Values from experiment

Task: give the experimental result for AgBiO3 (R-3, powder, UV-Vis diffuse reflectance).
Answer: band gap 0.75 eV

Task: give the experimental result for Cd0.992Ni0.008S (P63mc, film, optical absorption).
Answer: band gap 2.42 eV

Task: give the experimental result for Bi2ClIO2 (P4/nmm, optical absorption edge).
Answer: band gap 1.86 eV

Task: give the experimental result for Li2ZnGeSe4 (Pc, powder, diffuse reflectance).
Answer: band gap 2.5 eV

Q: What band gap has been measured for Bi0.87Sb0.13 (R-3m, Arrhenius analysis of transport data)?
A: 0.02 eV.

Task: give the experimental result for Cu2WS4 (I-42m, powder, diffuse reflectance).
Answer: band gap 2.1 eV

Task: give the experimental result for Mo0.1W0.9S2 (P63/mmc, 1 layer, scanning tunnelling spectroscopy, 300 K).
Answer: band gap 2.36 eV

Task: give the experimental result for GaTe (C2/m, monoclinic layered, photoluminescence).
Answer: band gap 1.66 eV

Task: give the experimental result for K6CdTe4 (P63mc, powder, optical).
Answer: band gap 2.51 eV

Task: give the experimental result for V2O3 (C2/c, at an unstated temperature).
Answer: band gap 0.6 eV

Task: give the experimental result for ZnP2 (P41212, indirect absorption edge, 4.2 K).
Answer: band gap 2.22 eV

Q: What band gap has been measured for AgBr (Fm-3m, analysis of the indirect optical absorption edge, 4.2 K)?
A: 2.68 eV.

Q: What band gap has been measured for TaCu3Se4 (P-43m, powder, optical measurement)?
A: 2.36 eV.

Task: give the experimental result for ZrS3 (P21/m, roughly, at an unstated temperature).
Answer: band gap 2.0 eV

Task: give the experimental result for CrCl3 (C2/m, film, 1 layer, scanning tunnelling spectroscopy, 4.3 K).
Answer: band gap 2.68 eV

Task: give the experimental result for NaFe(WO4)2 (P2/c, powder, optical).
Answer: band gap 2.3 eV

Task: give the experimental result for Mn(SbO3)2 (P321, nanostructure, photoacoustic spectroscopy).
Answer: band gap 1.78 eV

Task: give the experimental result for AlCuS2 (I-42d, nanostructure).
Answer: band gap 3.48 eV

Task: give the experimental result for In6S7 (P21/m, electrical conductivity and Hall coefficient against temperature).
Answer: band gap 0.64 eV

Q: What band gap has been measured for CuCd2InSe4 (F-43m)?
A: 1.05 eV.

Q: What band gap has been measured for HoCrO3 (Pnma, powder, UV-Vis diffuse reflectance)?
A: 3.29 eV.

Q: What band gap has been measured for CaMoO4 (I41/a, powder, optical band gap)?
A: 3.87 eV.

Q: What band gap has been measured for Pb14As6S23 (P21/m, powder, diffuse reflectance absorption edge)?
A: 1.38 eV.

Task: give the experimental result for Sr3MgSi2O8 (P21/c, powder, monoclinic P21/a, diffuse reflectance spectroscopy).
Answer: band gap 5.96 eV

Q: What band gap has been measured for Ca4Bi6O13 (Amm2, powder, diffuse reflectance)?
A: 2.82 eV.

Task: give the experimental result for NiO (R-3m, film, optical transmittance).
Answer: band gap 3.7 eV

Task: give the experimental result for SnSe (Pnma, orthorhombic (GeS-type, Pnma), x-polarised optical absorption, 20 K).
Answer: band gap 0.99 eV

Task: give the experimental result for CdTe (F-43m, film, temperature-dependent cathodoluminescence, 0 K).
Answer: band gap 1.59 eV

Q: What band gap has been measured for PbTe0.65Se0.35 (Fm-3m, diffuse reflectance)?
A: 0.3 eV.

Q: What band gap has been measured for FeNiSb6 (Im-3, approximate)?
A: 0.16 eV.

Task: give the experimental result for CdIn2S4 (Fd-3m, nanostructure, cubic spinel, UV-vis diffuse reflectance).
Answer: band gap 2.37 eV

Task: give the experimental result for InCuSnS4 (Fd-3m, UV-vis diffuse reflectance).
Answer: band gap 1.57 eV